Measured properties

formula	unit cell (measured)
GdTaO4 (P2/c)	c = 5.36 Å
Dy2Hf2Mo7O28 (C2/c)	16.45 Å³ per atom
CaCN2 (R-3m)	a = 3.814 Å, c = 13.833 Å, 14.53 Å³ per atom
RhP3 (Im-3)	a = 7.995 Å
BaCo2As2 (I4/mmm)	a = 3.954 Å, c = 12.652 Å
Pb0.67Cd0.33F2 (Fm-3m)	a = 5.755 Å
CaV3O7 (Pnma, 206 K)	a = 10.427 Å, b = 10.37 Å, c = 5.29 Å, 13.00 Å³ per atom
Gd5Pb3 (P63/mcm, powder)	a = 9.088 Å, c = 6.649 Å
ErAg(PSe3)2 (P-31c, powder, 298 K)	a = 6.578 Å, c = 13.41 Å
Fe2SiSe4 (Pnma, powder, olivine-type orthorhombic, Pnma setting)	a = 13.032 Å, b = 7.549 Å, c = 6.123 Å
SrAgTeF (P4/nmm)	c = 9.595 Å
Ba3Y2Ag2Se2O5 (I4/mmm, powder)	a = 4.42 Å, c = 28.38 Å